Experimental results

composition, source, elastic constant C11 [GPa]
BaTiO3 (P4mm), experimental, 275
"Pb (Fm-3m, 300 K)", experimental, 49.53